Table 1. Energy gap of some solids
Material	$E_g$ (eV)
SnS1.74Se0.26	1.92
LaFS0.11Se0.89	2.23
GaSe	2.05
Bi₂Pd(SeO₃)₄	2.06
CsCe₂CuSe₄	1.55
Zn0.59Be0.41Se	3.64
Cu₇GeSe₅I	1.37
Pd₁₇Se₁₅	0
Ga₂GeSnSe₆	1.98
Tl₄GeSe₄	1.6